{"formula": "ZrNb2NiO8 (P2/c, 97.19% dense)", "source": "experimental", "static permittivity": 24}
{"formula": "Tb3Ga5O12 (Ia-3d)", "source": "experimental", "static permittivity": 12}
{"formula": "ZnSiP2 (I-42d)", "source": "experimental", "static permittivity": 12}
{"formula": "Ag3VO4 (C2/c, polycrystal, 92% dense, 298 K)", "source": "experimental", "static permittivity": 13}
{"formula": "BaSr4Ta4O15 (P-3m1, 97% dense)", "source": "experimental", "static permittivity": 32}
{"formula": "PbSn0.525Ti0.475O3 (P4mm, 298 K)", "source": "experimental", "static permittivity": 1110}
{"formula": "ZnTe (F-43m)", "source": "experimental", "static permittivity": 10}
{"formula": "YbCrO3 (Pnma, polycrystal)", "source": "experimental", "static permittivity": 20}
{"formula": "La0.35Ca0.65MnO3 (Pnma)", "source": "experimental", "static permittivity": 31}
{"formula": "Bi2Te3 (R-3m, rhombohedral layered (tetradymite type), in the basal plane)", "source": "experimental", "static permittivity": 360}
{"formula": "Ca4LaB3O10 (Cm, along a)", "source": "experimental", "static permittivity": 9.9}
{"formula": "YTiO3 (Pnma, orthorhombic GdFeO3-type perovskite, along a, 25 K)", "source": "experimental", "static permittivity": 14}
{"formula": "ErMnO3 (P63cm, along c, 300 K)", "source": "experimental", "static permittivity": 15}
{"formula": "Ba2Cu0.2Mg0.8Ge2O7 (P-421m)", "source": "experimental", "static permittivity": 7.9}
{"formula": "PbZrO3 (Pbam, ceramic)", "source": "experimental", "static permittivity": 220}
{"formula": "Ba2CoGe2O7 (P-421m, in the basal plane)", "source": "experimental", "static permittivity": 12}
{"formula": "Ca2MgSi2O7 (P-421m, along c, 295 K)", "source": "experimental", "static permittivity": 8}
{"formula": "Mg0.94Fe0.06O (Fm-3m, rocksalt solid solution, 295 K)", "source": "experimental", "static permittivity": 11}
{"formula": "Ti0.9In0.05Nb0.05O2 (P42/mnm, doped, rutile, 40 K)", "source": "experimental", "static permittivity": 130}
{"formula": "Sr5Ta2Nb2O15 (P-3m1)", "source": "experimental", "static permittivity": 32}
{"formula": "Pb0.997Nd0.002Mo0.997W0.003O4 (I41/a, doped, scheelite)", "source": "experimental", "static permittivity": 30}
{"formula": "Pb2O3 (P21/c, powder, 300 K)", "source": "experimental", "static permittivity": 15}
{"formula": "CsF (Fm-3m, 4.2 K)", "source": "experimental", "static permittivity": 7.3}
{"formula": "KF (Fm-3m, 4.2 K)", "source": "experimental", "static permittivity": 5.1}